Table 3. Energy gap of some solids
Material	$E_g$ (eV)
sodium metastannate (Na2SnO3)	4.2
Rb3Na(MoO4)2	4.84
Na2BaSnS4	3.27
Na3CuSnSe4	2.07